Values from experiment

Q: What unit cell has been measured for KHgC3S3N3 (P21/m, 293 K)?
A: 20.79 Å³ per atom.

Q: What unit cell has been measured for Nb0.93Ni0.07B2 (P6/mmm)?
A: a = 3.09 Å, c = 3.225 Å.

Task: give the experimental result for LiInAg2 (Fm-3m).
Answer: unit cell a = 6.57 Å, 17.72 Å³ per atom

Q: What unit cell has been measured for SrCN2 (R-3m, 293 K)?
A: a = 3.973 Å, c = 15.028 Å, 17.12 Å³ per atom.

Q: What unit cell has been measured for C5H8O3N4 (P21/c, 120 K)?
A: 9.18 Å³ per atom.

Task: give the experimental result for KMnF4 (P21/c, 293 K).
Answer: unit cell a = 5.769 Å

Task: give the experimental result for Fe4P2O9 (P21/c).
Answer: unit cell 11.23 Å³ per atom

Q: What unit cell has been measured for CuGeO3 (Pmma, powder, orthorhombic, paramagnetic undimerized, Pbmm setting, 295 K)?
A: a = 4.796 Å, b = 8.466 Å, c = 2.94 Å.

Q: What unit cell has been measured for SrCu2(BO3)2 (I-42m, powder, tetragonal, 300 K)?
A: a = 8.993 Å, c = 6.651 Å.

Q: What unit cell has been measured for B4H16N2O11 (P21, 90 K)?
A: 8.24 Å³ per atom.

Q: What unit cell has been measured for MgPdF6 (R-3)?
A: c = 13.48 Å.

Q: What unit cell has been measured for ErB2C2 (P4/mbm)?
A: a = 5.333 Å, c = 3.506 Å, 9.97 Å³ per atom.

Task: give the experimental result for LiBiF4 (I41/a).
Answer: unit cell a = 5.301 Å, c = 11.319 Å, 13.25 Å³ per atom

Task: give the experimental result for KB5H4O10 (P21/c, 293 K).
Answer: unit cell 10.09 Å³ per atom

Task: give the experimental result for LiH5C3O2 (P21/c, 298 K).
Answer: unit cell 9.64 Å³ per atom

Task: give the experimental result for ThSeO (P4/nmm, 100 K).
Answer: unit cell a = 4.018 Å, c = 7.02 Å, 18.88 Å³ per atom

Task: give the experimental result for Ti5Si2.592Al0.408 (P63/mcm).
Answer: unit cell a = 7.481 Å, c = 5.164 Å

Q: What unit cell has been measured for Mo0.665W0.335Te2 (Pmn21, 300 K)?
A: c = 13.897 Å.

Task: give the experimental result for BaYFe2O5 (P4/mmm).
Answer: unit cell a = 3.923 Å, c = 7.565 Å, 12.94 Å³ per atom

Task: give the experimental result for NaV2O5 (Pmmn).
Answer: unit cell a = 3.611 Å, b = 11.303 Å, c = 4.753 Å, 12.12 Å³ per atom

Task: give the experimental result for C3H7ON9 (P21/c, 298 K).
Answer: unit cell 9.92 Å³ per atom

Task: give the experimental result for LiLa2IrO6 (P21/c).
Answer: unit cell 12.29 Å³ per atom

Task: give the experimental result for YN (Fm-3m, powder).
Answer: unit cell a = 4.894 Å

Task: give the experimental result for CeCoPO (P4/nmm, powder).
Answer: unit cell a = 3.921 Å, c = 8.219 Å

Q: What unit cell has been measured for C12H14Cl2N2O8 (P-1, 120 K)?
A: a = 6.069 Å, b = 6.726 Å, c = 9.8 Å.

Q: What unit cell has been measured for H3C2SI (P21/c, 200 K)?
A: 16.90 Å³ per atom.

Task: give the experimental result for LaOFeP (P4/nmm, powder, tetragonal ZrCuSiAs-type layered).
Answer: unit cell a = 3.962 Å, c = 8.511 Å

Q: What unit cell has been measured for KVCdO4 (P21/c, 293 K)?
A: 15.03 Å³ per atom.

Task: give the experimental result for Ni3H20C16O18 (C2/m, 243 K).
Answer: unit cell 11.15 Å³ per atom

Q: What unit cell has been measured for RePOCl8 (Pnma)?
A: a = 16.29 Å, b = 7.91 Å, c = 8.77 Å, 25.68 Å³ per atom.

Task: give the experimental result for BaFe2As0.42P1.58 (I4/mmm, 300 K).
Answer: unit cell a = 3.869 Å, c = 12.567 Å

Q: What unit cell has been measured for GdC4O7N3H6 (P3221, 293 K)?
A: a = 8.639 Å, c = 9.772 Å, 10.03 Å³ per atom.